Reported measurements

Experiments find that Cd3Se3O10 (P21) has a unit cell of a = 8.3 Å, b = 5.34 Å, c = 10.85 Å. Experiments find that CuSO4 (Pnma, 100 K) has a unit cell of a = 8.4 Å, b = 6.68 Å, c = 4.83 Å, 11.3 Å³ per atom. Experiment gives H12C4BrN (P4/nmm, 150 K) a unit cell of a = 7.66 Å, c = 5.46 Å, 8.9 Å³ per atom. Experiments find that DyCrO3 (Pnma, powder) has a unit cell of a = 5.51 Å, b = 7.54 Å, c = 5.25 Å. Experiment gives Na3Ga(SO4)3 (R-3, powder) a unit cell of a = 13.41 Å, c = 8.98 Å. Experiment gives SrTa2Bi2O9 (Cmc21) a unit cell of a = 25.03 Å, b = 5.52 Å, c = 5.52 Å, 13.6 Å³ per atom. Experiments find that Tm2NiAs2 (P63mc) has a unit cell of c = 13.74 Å. Experiment gives SiC (P63mc) a unit cell of a = 3.08 Å, c = 20.15 Å, 10.3 Å³ per atom. Experiment gives FeSe (P63/mmc) a unit cell of a = 3.64 Å, c = 5.96 Å, 17.1 Å³ per atom. Experiments find that Pb7ClF6 (P-6) has a unit cell of a = 10.27 Å, c = 3.98 Å, 13.0 Å³ per atom. Experiments find that H2C3Br (Pbca, 100 K) has a unit cell of a = 7.65 Å, b = 15.15 Å, c = 11.59 Å, 14.0 Å³ per atom. Experiment gives LiNb0.09Ta0.91O3 (R3c) a unit cell of a = 5.15 Å, c = 13.78 Å.